$E_g$(LiTaO₃) = 4.7 eV.

MgTa₂O₆ is a wide-gap material with a band gap of around 4.28 eV.

For TaP, the band gap is zero.

Ti0.2Ta0.8S2 is metallic, so its band gap is 0 eV.

TaFeSb possesses a band gap of around 0.53 eV.

The valence and conduction bands of Na₂Ta₄O₁₁ are separated by around 4.3 eV.